The band gap of LaCu6 is 0 eV, as it is metallic.

The conduction band of Ba3In2O5Cu2S0.5Se1.5 lies 1.44 eV above its valence band.

The band gap in CuTaN2 amounts to around 1.5 eV.

Cu3Sn is metallic, so its band gap is 0 eV.